Na2Ti6O13 possesses a band gap of approximately 3.5 eV.

Na has no band gap: it is a metal.

Na8Si46 has a band gap of 0 eV. It is a metal.

How wide is the band gap in Na8Pb2(Ge2S6)2? It's 2.43 eV.